TbCd3 (Cmcm) by measurement -> unit cell a = 6.963 Å, b = 10.97 Å, c = 4.851 Å, 23.16 Å³ per atom
CaH12S2O9 (P-1, 293 K) by measurement -> unit cell 9.61 Å³ per atom
La1.25Ba1.75Cu3O7.1 (P4/mmm, powder, tetragonal 123-type cuprate) by measurement -> unit cell a = 3.915 Å
SrLiSbS3 (P21/c, 296 K) by measurement -> unit cell 24.18 Å³ per atom
TiFeSn (F-43m) by measurement -> unit cell a = 6.33 Å, 21.14 Å³ per atom
ErCuAl (P-62m, 296 K) by measurement -> unit cell a = 6.976 Å, c = 4.016 Å
TlBiP2S6 (P21, powder, 293 K) by measurement -> unit cell b = 7.393 Å
BaPSe3 (P21/c) by measurement -> unit cell b = 7.862 Å
Eu(FeAs)2 (I4/mmm, 295 K) by measurement -> unit cell a = 3.916 Å, c = 12.104 Å
H4CN (P21/c, 296 K) by measurement -> unit cell 6.70 Å³ per atom
BaHf0.057Zr0.943S3 (Pnma) by measurement -> unit cell a = 7.064 Å, b = 9.983 Å, c = 7.018 Å
MnH6C4N6O3 (P21/c, 123 K) by measurement -> unit cell 11.75 Å³ per atom